With a bandgap of approximately 0.93 eV, SrGa2Te4 is a semiconductor. BaFe1.79Se3 has a bandgap of about 0.3 eV. BaFe2Al9 is metallic, so its bandgap is 0 eV. With a bandgap of approximately 2.8 eV, NaIn0.9Fe0.1O2 is a semiconductor. The bandgap of Fe3Th7 is 0 eV, as it is metallic. For Ho(FeGe)2, the bandgap is zero.